The conduction band of CdSnO₃ lies 3.0 eV above its valence band. What is the band gap of Zn0.11Cd0.89Se? It is about 1.82 eV. CdYb₂S₄ has a band gap of 2.5 eV. Cs₂CdGe₃Se₈ has a 2.49 eV band gap. Cd0.2995Hg0.7005Te is characterized by a band gap of around 0.23 eV. How wide is the band gap in Cu₂CdSnSe₄? It's about 0.94 eV.